Values from experiment

- FeCr2S4 (Fd-3m, powder, cubic spinel, for Cr, 4 K): ordered moment (experimental) 2.6 μB
- Mn3AgN (Pm-3m, at 4.2 K, for Mn): ordered moment (experimental) 3.1 μB
- Fe0.5Cu0.5Cr2S4 (F-43m, give or take 0.22, by neutron diffraction, for Cr): ordered moment (experimental) 2.8 μB
- SrV2(PO5)2 (Fdd2, powder, for V, 1.8 K): ordered moment (experimental) 0.9 μB
- TbMn6Sn6 (P6/mmm, HfFe6Ge6-type hexagonal, for Tb, 4.5 K): ordered moment (experimental) 9 μB
- Lu2MnCoO6 (P21/c, powder, monoclinic double perovskite, for Co, 4 K): ordered moment (experimental) 2.6 μB
- Ba2TmRuO6 (Fm-3m, powder, for Ru, 10 K): ordered moment (experimental) 2.1 μB
- CoSbRh2 (I4/mmm, for Co, 25 K): ordered moment (experimental) 1.9 μB
- CoAl2O4 (Fd-3m, powder, spinel, for Co, 3 K): ordered moment (experimental) 1.9 μB
- U(CuSi)2 (I4/mmm, powder, for U): ordered moment (experimental) 2 μB
- BaFe2Se3 (Pnma, powder, for Fe, 5 K): ordered moment (experimental) 2.8 μB
- BaFe2S3 (Cmcm, for Fe, 4 K): ordered moment (experimental) 1 μB